The band gap is 3.38 eV for Ag₂MoO₄, 2.4 eV for AgSbO₃ (ilmenite), 2.08 eV for Ag₂SrSiS₄, 0.16 eV for MgAgSb, 0 eV for Ag₅Zn₈, 1.69 eV for AgIO₄, 1.55 eV for Ag₃AsO₄, 1.8 eV for AgIn₅S₈, 2.2 eV for Al₂Ag₂Bi₂S₃Cl₈ and 1.5 eV for Ag0.65Bi0.45I2.